Al23O27N5 is an insulator whose band gap is approximately 6.2 eV. Ti2AlN is metallic, so its band gap is 0 eV. Mg0.375Mn0.625GeN2 is a semiconductor whose band gap is 2.7 eV. What is the band gap of UN? It has none, as it is a metal. The valence and conduction bands of C16H24Br2Cl2CuN2 are separated by about 2.09 eV. What is the band gap of NbN? It has none, as it is a metal.